{"formula": "MnAlGe (P4/nmm): Relative change in the lattice constant c of tetragonal MnAlGe when 20% of the Mn is replaced by Cr, (Mn0.8Cr0.2)AlGe against MnAlGe (positive means expansion)", "source": "measured", "value [%]": 0.1}